The energy gap is 0 eV for Nb3B2, 0 eV for Fe5SiB2, 0 eV for Fe2B and 1.82 eV for LiAlB14.